Band gap
- NdMo₆Se₈: 0 eV
- LiIn₂CuSe₄: 1.5 eV